elemental manganese
Bandgap: 0 eV

Zn0.9Mn0.1Ga2Se4
Bandgap: 2.34 eV